Experimental results

## ThO2 (Fm-3m): Pressure near which fluorite ThO2 transforms on compression to a high-pressure phase assigned to the PbCl2 (cotunnite, Pnma) type, seen as the appearance of seven new Raman peaks
Experimental results
value: 30 GPa

## LaAlO3 (Pm-3m, powder): Approximate pressure above which LaAlO3 is cubic: compression removes the octahedral tilts of the rhombohedral phase in a soft-mode transition
Experimental results
value: 14 GPa

## PbCl2 (Pnma): Pressure at which cotunnite PbCl2 transforms on compression to a tenfold-coordinated phase, reported as a monoclinic distortion of the Co2Si structure
Experimental results
value: 16 GPa

## GaN (P63mc, 300 K): Pressure at which wurtzite GaN transforms to the rocksalt structure on compression at 300 K (approximate); rocksalt is the high-pressure phase
Experimental results
value: 47 GPa

## InCuSe2 (I-42d): Hydrostatic pressure at which chalcopyrite CuInSe2 undergoes its first-order, irreversible structural transition, on increasing pressure
Experimental results
value: 7.1 GPa

## CsPb2Cl5 (I4/mcm): Zero-pressure bulk modulus B0 = -V dP/dV, from a third-order Birch-Murnaghan fit of cell volume against hydrostatic pressure up to about 4.2 GPa at room temperature
Experimental results
value: 13.1 GPa

## Mn3(SiTe3)2 (P-31c, powder, 300 K): Pressure at which trigonal P-31c Mn3Si2Te6 is first seen to have transformed to a monoclinic (C2/c) structure on compression at 300 K; it is still trigonal at 13.2 GPa
Experimental results
value: 14.6 GPa

## SiNi (P213, powder, 300 K): Room-temperature zero-pressure bulk modulus of NiSi in the Pmmn phase, third-order Birch-Murnaghan fit to 44 GPa with K0' = 4.6 (stoichiometric P213 NiSi has 161 GPa with K0' = 5.6)
Experimental results
value: 162 GPa